Table 1. Bandgap of some solids
Material	$E_g$ (eV)
sodium bismuthate	2.6
sodium indate (NaInO₂)	3.9
sodium antimonate	3.6
NaAsS₂	2.23